ErAgGe has a band gap of 0 eV. It is a metal.

AgBi2 has no band gap: it is a metal.

For AgLaSiS4 (P21/c), the band gap is about 3.33 eV.

CeAgSb2 has no band gap: it is a metal.

AgIn5Te8 (alloy) and Ag2In2SiSe6 have band gaps of 0.99 and 1.68 eV, respectively.

The band gap of AgZnPS4 is about 2.76 eV.

Another example is BiAgOS, with a band gap of approximately 1.5 eV.

Another example is Ag2SeO3, with a band gap of 3.72 eV.

The band gap of AgI (wurtzite) is around 3.0 eV.